The band gap of Ca₂CdAs₂ (1.0 eV) is narrower than that of Ca₂SnO₄ (5.05 eV).